Values from experiment

compound, source, value [GPa/K]
"Mg2Si (Fm-3m): Temperature derivative of the isothermal bulk modulus, (dB/dT) at constant pressure, of cubic antifluorite Mg2Si, from an equation-of-state fit to measured pressure-volume-temperature data (uncertainty 0.004 GPa/K, with B = 46(3) GPa). It equals B squared times the pressure derivative of the volume thermal expansion coefficient, so the negative sign means that thermal expansion falls as pressure rises", experimental, -0.013